{"formula": "Ga0.9866Ta0.4934Nb0.5Cr0.02O4 (P2/c)", "source": "experimental", "unit cell": "a = 4.595 Å, b = 5.569 Å, c = 4.958 Å"}
{"formula": "PH10C5N3O4 (C2/c, 120 K)", "source": "experimental", "unit cell": "9.67 Å³ per atom"}
{"formula": "Ga2O3 (Pna21)", "source": "experimental", "unit cell": "a = 5.046 Å, b = 8.702 Å"}
{"formula": "CeRuPO (P4/nmm, powder)", "source": "experimental", "unit cell": "a = 4.026 Å, c = 8.256 Å"}
{"formula": "Ho2Cr2C3 (C2/m, 293 K)", "source": "experimental", "unit cell": "a = 10.47 Å, b = 3.365 Å, c = 5.54 Å"}
{"formula": "EuZn2P2 (P-3m1, powder, 15 K)", "source": "experimental", "unit cell": "a = 4.078 Å, c = 6.983 Å"}
{"formula": "Na3In2Ag (Fd-3m)", "source": "experimental", "unit cell": "a = 13.714 Å"}
{"formula": "AgInSnPbBiTe5 (Fm-3m, NaCl-type, mixed metal site, 293 K)", "source": "experimental", "unit cell": "a = 6.239 Å"}